Table 1. Band-gap energy of some solids
Material	Eg (eV)
In0.821Ga0.179As	0.54
UNi2In	0
CuInS0.8Se1.2	1.09
Mg2In	0
In2FeS4	1.38
Ga0.877In0.123As0.112Sb0.888	0.58